Eg(Cu1.85Zn0.66Cd0.44SnS4.1) = 1.41 eV.

Consider Pb7Sb8S19, which has a band gap of 1.4 eV.